Band gap
- copper selenophosphate: 1.35 eV
- osmium tetraphosphide (OsP₄): 0.4 eV
- ZnPS₃: 3.4 eV
- cobalt phosphosulphide: 0.4 eV
- boron phosphide (BP): 2.0 eV
- iridium diphosphide: 1.1 eV